Rb2MnP2Se6 is characterized by a bandgap of around 2.41 eV.

Rubidium iodate possesses a bandgap of 4.0 eV.